| Material | Band-gap energy (eV) |
|---|---|
| SrTa₂O₆ (orthorhombic) | 4.4 |
| Sr₂InSbO₆ | 4.2 |